BaFe1.79Se3 is a narrow-gap material with a bandgap of 0.3 eV.

Ba₅(BO₃)₃F possesses a bandgap of 5.3 eV.

BaSe (Eg = 3.7 eV) is a wide-gap material.

What is the bandgap of BaBiTe₃? It is around 0.26 eV.